The valence and conduction bands of LaBiSSeO are separated by 0.5 eV. The energy gap of SeTh is 0 eV, as it is metallic. Consider K₂Cd(SeO₃)₂, which has an energy gap of approximately 4.77 eV. The valence and conduction bands of Zn0.97Cd0.03Se are separated by 2.66 eV. What is the energy gap of LaFS0.51Se0.49? It is 2.35 eV. The conduction band of PbTe0.5Se0.35S0.15 lies around 0.33 eV above its valence band.